Cu3YTe3 is known to have a gap of approximately 0.72 eV. The gap of CuZr2 is 0 eV, as it is metallic. The gap of Cu9Al4 is 0 eV, as it is metallic. Take the gap of CuGa0.3Al0.7O2 to be 2.1 eV. Consider CuBaSiTe3, which has a gap of around 1.65 eV. How wide is the gap in Cu0.11Li0.89GaO2? It's 3.0 eV. NdCuTeO is a semiconductor whose gap is 2.26 eV. Take the gap of Hf3Fe(CuS4)2 to be approximately 0.22 eV. Al2Cu has a gap of 0 eV. It is a metal. CuInGeSe4 (Eg = 1.26 eV) is a semiconductor.